The band gap is 1.74 eV for Cu₂EuGeSe₄, 2.25 eV for NaCu₂O₂, 1.2 eV for RbHfCuSe₃ and 1.97 eV for Nb0.78Ta0.22CuO3.